Measured properties

| composition | unit cell, lab-measured |
|---|---|
| LiAg3O2 (Ibam) | a = 5.97 Å, b = 9.95 Å, c = 5.69 Å, 14.1 Å³ per atom |
| MoO3 (Pnma, monolayer, orthorhombic alpha-MoO3, layered) | b = 3.69 Å |
| Ba2Si3Ag (Fddd) | a = 8.61 Å, b = 14.93 Å, c = 19.64 Å, 26.3 Å³ per atom |
| Cs2LiCrC6N6 (P21/c) | 19.5 Å³ per atom |
| RbVSO6 (P212121, powder) | a = 5.57 Å, b = 8.9 Å, c = 10.82 Å |
| Ni0.65Mn0.35 (Fm-3m) | a = 3.65 Å |
| CeP5 (P21/m) | a = 4.91 Å, b = 9.62 Å, c = 5.52 Å |
| TeO2 (P43212) | a = 4.81 Å, c = 7.61 Å |